Reported measurements

In the laboratory, Sr19In8N7 (Fm-3m, powder) shows a unit cell of a = 15.61 Å.
According to lab measurements, Ca3PbN (Pm-3m, powder) has a unit cell of a = 4.96 Å.
According to lab measurements, Ag8GeS6 (Pna21) has a unit cell of a = 15.15 Å, b = 7.48 Å, c = 10.59 Å, 20.0 Å³ per atom.
According to lab measurements, Sm3F4S2 (I4/mmm) has a unit cell of a = 4.05 Å.
According to lab measurements, LiGaI3 (P21/m) has a unit cell of 34.3 Å³ per atom.
In the laboratory, ZnAgP3O9 (Pcca) shows a unit cell of a = 13.95 Å, b = 10.73 Å, c = 9.95 Å, 13.3 Å³ per atom.
In the laboratory, EuRhO3 (Pnma, 294 K) shows a unit cell of a = 5.76 Å, b = 7.68 Å, c = 5.3 Å, 11.7 Å³ per atom.
According to lab measurements, Na2ZrSe3 (C2/m) has a unit cell of 23.8 Å³ per atom.
According to lab measurements, Co2B (I4/mcm) has a unit cell of a = 5.01 Å, c = 4.21 Å, 8.8 Å³ per atom.
According to lab measurements, InPt5P (P4/mmm, powder) has a unit cell of a = 3.95 Å, c = 6.98 Å.
According to lab measurements, Cu4Mo5O17 (P-1) has a unit cell of 12.2 Å³ per atom.
In the laboratory, NpPt3 (P63/mmc, powder) shows a unit cell of a = 5.82 Å, c = 9.57 Å.
According to lab measurements, FeZn13 (C2/m) has a unit cell of a = 13.41 Å, b = 7.61 Å, c = 5.07 Å.
In the laboratory, SO3 (P21/c) shows a unit cell of a = 6.2 Å, b = 4.06 Å, c = 9.31 Å.
According to lab measurements, C26H38O2 (P-1, powder, 290 K) has a unit cell of a = 7.68 Å, b = 11.68 Å, c = 6.93 Å.
In the laboratory, LiNbZnO4 (P4122, 293 K) shows a unit cell of a = 6.08 Å, c = 8.38 Å, 11.1 Å³ per atom.
According to lab measurements, Ti0.952Ni0.048O2 (C2/m, doped, monoclinic TiO2(B)) has a unit cell of a = 12.27 Å, b = 3.79 Å, c = 6.6 Å.
According to lab measurements, C6H4F (Fdd2, 293 K) has a unit cell of a = 12.95 Å, b = 23.6 Å, c = 5.89 Å, 10.2 Å³ per atom.
According to lab measurements, Bi0.88Sb1.12Te3 (R-3m) has a unit cell of a = 4.3 Å, c = 30.5 Å.
In the laboratory, MgB1.896C0.104 (P6/mmm) shows a unit cell of a = 3.07 Å, c = 3.52 Å.
In the laboratory, DyFe2Ge2 (I4/mmm) shows a unit cell of a = 3.96 Å, c = 10.45 Å, 16.4 Å³ per atom.
According to lab measurements, TbFeO3 (Pnma) has a unit cell of a = 5.6 Å, b = 7.63 Å, c = 5.33 Å, 11.4 Å³ per atom.
According to lab measurements, Y2O3 (Ia-3) has a unit cell of a = 10.61 Å, 14.9 Å³ per atom.
According to lab measurements, YCrO3 (Pnma, powder) has a unit cell of a = 5.52 Å, b = 7.54 Å, c = 5.24 Å.
In the laboratory, HoCr(BO3)2 (R-3, powder, dolomite-type, hexagonal setting, 300 K) shows a unit cell of a = 4.77 Å, c = 15.54 Å.
According to lab measurements, Na2Zn2Te3O9 (P63/m) has a unit cell of a = 9.41 Å, c = 7.64 Å, 18.3 Å³ per atom.
According to lab measurements, SrSiN2 (P21/c) has a unit cell of 13.8 Å³ per atom.
In the laboratory, Sr5Ge3 (I4/mcm, 298 K) shows a unit cell of a = 8.13 Å, c = 15.77 Å, 32.6 Å³ per atom.
According to lab measurements, Ca2MgSi2O7 (P-421m, powder, 293 K) has a unit cell of a = 7.83 Å, c = 5.01 Å.
In the laboratory, Rb2PtS2 (Immm) shows a unit cell of a = 3.64 Å, b = 7.33 Å, c = 9.87 Å, 26.3 Å³ per atom.
According to lab measurements, CaN2 (I4/mmm, powder, 298 K) has a unit cell of a = 3.57 Å, c = 5.98 Å.
According to lab measurements, C12H16Cl2CuN4O8 (P-1, 293 K) has a unit cell of 10.0 Å³ per atom.